With a band gap of 4.13 eV, NdInO₃ is a wide-gap material. Eg(CsNdTa₂O₇) = 4.4 eV. How wide is the band gap in SrNdCuS₃? It's approximately 1.94 eV. Another example is RbNdTa₂O₇, with a band gap of about 4.54 eV. CsBa₂Nb₃O₁₀ (Eg = 3.25 eV) is a wide-gap material. How wide is the band gap in CuNbN₂? It's 1.3 eV. For NbPRh, the band gap is zero. Sr₂CrNbO₆'s band gap is approximately 2.36 eV. The band gap of BaNb₂P₂O₁₁ (3.55 eV) is narrower than that of Sr₂YNbO₆ (3.9 eV).